formula	value (experimental) [K/GPa]
Al (Fm-3m): Initial slope dTm/dP of the melting temperature of aluminium with pressure (positive: the melting point rises), the lower of two earlier low-pressure measurements	59
Ba2YCu3O7 (Pmmm): Slope of the superconducting ordering temperature Tc with uniaxial pressure along a, [100], dTc/dp_a (±0.2); pressure is positive in compression, so compression along a lowers Tc	-2
Ce(GaPd)2 (P4/nmm, polycrystal): Rise, per GPa of hydrostatic pressure, of the temperature below which tetragonal CePd2Ga2 distorts to a lower-symmetry structure (linear fit over 0.48-3.00 GPa, intercept 120 K; positive means compression raises the transition temperature)	28
CsMn(CN)3 (Fm-3m): Approximate slope dTc/dp of the ferrimagnetic ordering temperature of Cs2Mn[Mn(CN)6] (cubic at ambient pressure) under hydrostatic pressure (not uniaxial stress) from 0.6 to 1.0 GPa, where the Mn-N-C links are thought to bend; positive means Tc rises on compression	11.4
NbB2 (P6/mmm, polycrystal): Pressure slope dTc/dP of the superconducting transition temperature (onset of the resistance drop) of Nb-deficient Nb0.93B2, linear fit from 3 to 39 GPa; negative means Tc falls under compression (7.7 K to 4.1 K)	-0.086
Mg (P63/mmc, powder): Slope dTm/dP of the melting temperature of Mg at zero pressure; positive means that the melting point rises with pressure (uncertainty ±5 K/GPa)	60
ZnAu (Pm-3m): Pressure slope dT_M/dP of the martensitic transition temperature (cubic B2 to rhombohedral on cooling, 64 K at ambient pressure) in the linear, classical regime of a fit to data up to nearly 3 GPa; negative means pressure lowers the transition temperature	-11.7
CuBr2 (C2/m): Average rise of the spiral antiferromagnetic (multiferroic) ordering temperature per GPa of hydrostatic pressure, from 73.5 K at ambient pressure to 162 K at 4.5 GPa (positive means it rises on compression)	19.7
EuMgAu (Pnma, polycrystal): change of the Curie temperature with hydrostatic pressure	0.8
Mg (P63/mmc): Initial slope dTm/dP of the melting temperature of Mg at zero pressure (positive: the melting point rises with pressure)	60
Mg (P63/mmc): Initial slope dTm/dP of the melting temperature of hcp magnesium with pressure, at zero pressure, from earlier resistivity measurements (positive: pressure raises the melting point; uncertainty 2 K/GPa)	60
CoPt (P4/mmm): Pressure slope dTc/dP of the ferromagnetic Curie temperature of ordered CoPt, almost linear up to 12 GPa (negative: Tc falls under compression)	-6.54